With a gap of about 2.92 eV, AgH3C4IN is a semiconductor.

What is the gap of Ag2CdGeS4? It is 2.32 eV.

CsAgCl2 (Eg = 4.17 eV) is a wide-gap material.

Ag2BaSnSe4 has a gap of about 1.42 eV.